| Material | $E_g$ (eV) |
|---|---|
| cadmium antimonide | 0.45 |
| Cd0.9482Zn0.0518Te | 1.54 |
| Ag2CdGeS4 | 2.32 |
| ZnCd2Se3 | 1.99 |